Na2Te3Mo3O16 is a semiconductor with a band gap of approximately 2.95 eV. With a band gap of around 4.97 eV, MgMoO4 is a wide-gap material. The band gap in Ag2Mo2O7 amounts to approximately 2.63 eV. LiMo6S8 is a metal (Eg = 0 eV). For DyMo6Se8, the band gap is zero. It takes 1.68 eV to lift an electron across the band gap of Y2NiMnO6. MnBi is a metal (Eg = 0 eV). Na2MnGe2Se6 is a semiconductor whose band gap is around 1.93 eV. For Mn5Ge3, the band gap is zero. AgMnO2 (Eg = 1.43 eV) is a semiconductor.